Rb2CdP2Se6 is a semiconductor with a bandgap of about 2.58 eV.

Take the bandgap of Rb2Sn4S9 to be around 2.56 eV.

Rb2CuCl2Br2 is a semiconductor with a bandgap of approximately 1.88 eV.

Pu3S4 exhibits a bandgap of 0.5 eV.

Pu2C3 is metallic, so its bandgap is 0 eV.

PuRh2 is metallic, so its bandgap is 0 eV.